Measured properties

Experiment gives FeCN2 (P63/mmc) a Néel temperature of 345 K.
Experiment gives PdSb2Tb (P4/nmm, by neutron diffraction, on a powder) a Néel temperature of 11 K.
Experiments find that CeGeRh (Pnma, by resistivity and magnetic susceptibility) has a Néel temperature of 9.4 K.
Experiment gives Ba3CoRu2O9 (P63/mmc) a Néel temperature of 93 K.
Experiments find that GdIr2Si2 (I4/mmm) has a Néel temperature of 85 K.
Experiments find that Au3Bi4Ce3 (I-43d, by magnetic susceptibility and heat capacity, on a single crystal) has a Néel temperature of 3.2 K.
Experiment gives GdSi2Au2 (I4/mmm) a Néel temperature of 12 K.
Experiments find that Nd2NiO4 (Cmce, roughly, of the Ni moments, by neutron diffraction, on a polycrystal, for Ni) has a Néel temperature of 320 K.
Experiments find that SrTiCu4P4O17 (P4212, roughly, by heat capacity, on a polycrystal) has a Néel temperature of 6.2 K.
Experiments find that La2MgIrO6 (P21/c) has a Néel temperature of 12 K.
Experiment gives Mn2SiSe4 (Pnma, by magnetic susceptibility, on a polycrystal) a Néel temperature of 65.5 K.
Experiments find that Cr2O3 (R-3c, from a platinum overlayer's transverse resistance, on a single crystal) has a Néel temperature of 308 K.
Experiment gives FeH11C6N2Cl4 (P21) a Néel temperature of 3.8 K.
Experiments find that EuPdGa3 (Cmcm, by magnetic susceptibility) has a Néel temperature of 23 K.
Experiment gives UPb3 (Pm-3m) a Néel temperature of 32 K.
Experiment gives BaYFe2O5 (P4/mmm) a Néel temperature of 425 K.
Experiment gives CdMn7O12 (R-3) a Néel temperature of 88 K.
Experiments find that CeRhAl4Si2 (P4/mmm, of the Ce moments, by heat capacity, on a single crystal, for Ce) has a Néel temperature of 12.6 K.
Experiments find that VCl2 (P-3m1, by neutron diffraction, on a powder) has a Néel temperature of 36 K.
Experiment gives CuF2 (P21/c, give or take 9, by neutron diffraction, on a powder) a Néel temperature of 72 K.
Experiment gives NdCo2Ge2 (I4/mmm, of the Nd moments, by magnetisation, resistivity and heat capacity, on a single crystal, for Nd) a Néel temperature of 27.9 K.
Experiment gives ErP (Fm-3m, by neutron diffraction) a Néel temperature of 3.1 K.
Experiments find that Gd3Sn3Au7 (P63/m) has a Néel temperature of 13 K.
Experiment gives Ce2RhIn8 (P4/mmm, by electrical resistivity, on a single crystal) a Néel temperature of 2.8 K.